LiNb0.11Ta0.89O3 has a 4.01 eV forbidden gap.

For Nb3In, the forbidden gap is zero.

With a forbidden gap of 1.8 eV, Hg2Nb2O7 is a semiconductor.

Rb7NbAs4 is a semiconductor with a forbidden gap of about 1.8 eV.

Niobium dioxide fluoride (NbO2F) is known to have a forbidden gap of around 3.2 eV.

The conduction band of strontium yttrium niobate lies 3.9 eV above its valence band.